FeGa5U is a metallic conductor, and has no band gap. The band gap in BiFeWO6 amounts to about 2.35 eV.